With a band gap of 2.1 eV, ZnSc2S4 is a semiconductor.

For Cu3BiS3, E_g = 1.2 eV.

The band gap of europium sulfide is around 1.65 eV.

Indium(III) sulfide is known to have a band gap of 2.0 eV.

C18H10Cl2O2S2 has a 2.08 eV band gap.

Ag2MnSnS4 has a band gap of 2.0 eV.